Band gap
- Pd4Se: 0 eV
- KTbSe4: 1.65 eV
- Pb2V3Se5O18: 3.14 eV
- FeNi2Se4: 0 eV